AgLaSiS4 (P21/c) exhibits a band gap of around 3.33 eV. AgMg3 has a band gap of 0 eV. It is a metal. With a band gap of about 1.6 eV, Ag5SbS4 is a semiconductor. The valence and conduction bands of silver bismuth diselenide (AgBiSe2) are separated by around 0.6 eV. It takes 0.08 eV to lift an electron across the band gap of Ag2SnTe3. Ag1.5Cu1.5PS4 is known to have a band gap of about 2.37 eV.